Laboratory data

| formula | value [1e-7 1/(K GPa)], lab-measured |
|---|---|
| W (Im-3m, polycrystal): Pressure derivative of the volume thermal expansion coefficient of bcc tungsten at constant temperature, (dα_V/dP)_T, from an equation-of-state fit to cell volumes measured up to 10.5 GPa and 1073 K; negative means that the expansion coefficient falls as pressure rises (α_V is about 1.2e-5 1/K at 298 K and zero pressure) | -1.44 |
| TiC (Fm-3m, powder): Pressure derivative of the volumetric thermal expansion coefficient of TiC at constant temperature, (dα_V/dP)_T, from a thermal-pressure analysis of P-V-T data up to 8.1 GPa and 300-1273 K (the same data as the authors' Birch-Murnaghan fit); negative means the expansion coefficient falls under compression (uncertainty ±2.79 in the same unit) | -5.57 |